Table 8. Band gap of some solids
Material	$E_g$ (eV)
Pd₂HfIn	0
P₃Pd₇	0
Pd₂ZrIn	0
CaPd₂Ge₂	0
UPd₂In	0
CaPd₂P₂	0